Band gap
- ZnS0.7O0.3: 3.1 eV
- discandium trisulfide (Sc₂S₃): 2.8 eV
- TlSbP₂S₆: 2.34 eV
- Li₂Mg₂Ge₂S₆: 3.18 eV
- KInSnS₄: 2.3 eV
- Cu₂Sn₃S₇: 0.93 eV